formula & method & heat capacity [J/(mol K)] \\
\hline
FeAsS (P21/c, 298.15 K) & experiment & 68 \\